In2Cu0.9AgTe4 is a semiconductor whose bandgap is about 0.89 eV.

Cu2EuGeSe4 has a bandgap of about 1.74 eV.

For Cs5Cu3Cl6I2, the bandgap is 3.74 eV.

Nb0.78Ta0.22CuO3 has a bandgap of about 1.97 eV.

Na3Cu4S4 is metallic, so its bandgap is 0 eV.

Cuprous ferrite (CuFeO2) is characterized by a bandgap of approximately 1.5 eV.